What is the band gap of Ag2MnSnS4? It is about 2.0 eV. Manganese selenogallate (Eg = 2.5 eV) is a semiconductor. Manganese sesquioxide possesses a band gap of 0.45 eV. Consider manganese monoselenide, which has a band gap of 2.5 eV. The valence and conduction bands of YMn2O5 are separated by 1.21 eV. For MnU6, the band gap is zero. For elemental manganese, the band gap is zero. Mn0.5Cd0.5S possesses a band gap of 2.24 eV. Mg(SbO3)2 possesses a band gap of 4.05 eV. Lithium magnesium nitride exhibits a band gap of around 3.3 eV.